What is the band gap of Pt3Te4? It has none, as it is a metal. The band gap of PbTe0.55Se0.35S0.1 is about 0.32 eV. The band gap of Cu0.75Ag0.2InTe2 is 0.93 eV. The band gap of PtBiTe is 0 eV, as it is metallic. It takes 0.17 eV to lift an electron across the band gap of Hg0.8Cd0.2Te. FeSb2Te is known to have a band gap of approximately 0.27 eV.